As measured, TcBr4 (Pbca) is found to have a unit cell of a = 6.324 Å, b = 12.178 Å, c = 14.74 Å.

Ho4NiB14 (P4/mnc, 300 K) was studied experimentally, and its unit cell equals a = 7.21 Å, c = 7.459 Å, 10.20 Å³ per atom.